TaAgSe2O7 (Eg = 3.55 eV) is a wide-gap material. AgMo6S8 is a metal, with no forbidden gap. The conduction band of AgCrO2 lies approximately 1.68 eV above its valence band. Take the forbidden gap of AgAsSe2 to be 0.9 eV.